Values from experiment

As measured, Ta0.13V0.87C (Fm-3m, load 0.006 N) is found to have a nanoindentation hardness of 32 GPa.
As measured, U (Cmcm, polycrystal) is found to have a nanoindentation hardness of 4 GPa.
InAs (F-43m) was studied experimentally, and its nanoindentation hardness equals 5 GPa.
Mg21Zn25 (R-3c, polycrystal) was studied experimentally, and its nanoindentation hardness equals 5 GPa.
As measured, LiNbO3 (R3c, load 0.025 N) is found to have a nanoindentation hardness of 12 GPa.
As measured, Ta0.04V0.96C (Fm-3m, load 0.006 N) is found to have a nanoindentation hardness of 31 GPa.
Sc2O3 (Ia-3, polycrystal, 99.8% dense) was studied experimentally, and its nanoindentation hardness equals 12 GPa.